For Ca0.95Mn0.05MoO4, $E_g$ = 3.76 eV. Another example is La2Mo3O12, with a band gap of approximately 3.6 eV. Mo3Ge is a metal ($E_g$ = 0 eV). For TlMo6O17, the band gap is zero.